The energy gap of ZnTa2O6 is 4.36 eV. It takes approximately 2.21 eV to lift an electron across the energy gap of ZnP2 (P41212).